| Compound | Gap (eV) |
|---|---|
| Bi2S3 | 1.3 |
| Mg3Sb1.2Bi0.8 | 0.24 |
| CuBi2O4 | 1.75 |
| BiMnVO5 | 1.8 |
| AgBi3S5 | 0.6 |
| BaBiSe3 | 0.9 |